## Ba2GdNbO6 (I4/m)
Experimental results
static permittivity: 40

## NaCl (Fm-3m)
Experimental results
static permittivity: 5.9

## Mg0.95Ni0.05TiO3 (R-3, ilmenite)
Experimental results
static permittivity: 17.35

## CoF2 (P42/mnm, rutile, in the basal plane, 300 K)
Experimental results
static permittivity: 5.79

## KNbO3 (Amm2, along a)
Experimental results
static permittivity: 985

## Mg5Nb4O15 (Cmcm)
Experimental results
static permittivity: 11

## PbZr0.4Ti0.6O3 (P4mm, 298 K)
Experimental results
static permittivity: 338

## GaP (F-43m, zinc blende)
Experimental results
static permittivity: 11.15

## ZnTe (F-43m)
Experimental results
static permittivity: 10.1

## TlBr (Pm-3m, 290 K)
Experimental results
static permittivity: 30.6

## Sr2ZnSi2O7 (P-421m, by microwave measurement, on a polycrystal)
Experimental results
static permittivity: 8.5

## BaSr(MoO4)2 (I41/a, 95% dense, 295 K)
Experimental results
static permittivity: 10.58

## Ba2ZnSi2O7 (C2/c, polycrystal)
Experimental results
static permittivity: 7

## ZrNb2NiO8 (P2/c, 97.19% dense)
Experimental results
static permittivity: 23.77

## NdTaO4 (C2/c, ceramic, M-type fergusonite, I2/a, 300 K)
Experimental results
static permittivity: 18.7

## ZnSe (F-43m, 0 K)
Experimental results
static permittivity: 8.8

## MgSiN2 (Pna21, powder)
Experimental results
static permittivity: 10

## SrY2O4 (Pnma, polycrystal)
Experimental results
static permittivity: 15.4

## YVO4 (I41/amd, in the basal plane, for an electric field perpendicular to the optical axis, between 13 and 80 K, by microwave dielectric resonance, on a single crystal)
Experimental results
static permittivity: 9.32

## P (Cmce, along b)
Experimental results
static permittivity: 8.3

## Gd3Ga5O12 (Ia-3d)
Experimental results
static permittivity: 12.18

## Al2O3 (R-3c, alpha, corundum, along c)
Experimental results
static permittivity: 11.61

## Al2ZnO4 (Fd-3m)
Experimental results
static permittivity: 8.6

## PbS (Fm-3m)
Experimental results
static permittivity: 175